- Al3Pd2 (P-3m1, 1063 K): Solid solubility limit of Co in Al3Pd2 (delta phase) at 1063 K, as a percentage of all atoms, from experimental Al-Pd-Co phase equilibria (a solubility, not a measured enthalpy): value (lab-measured) 4 at.% Co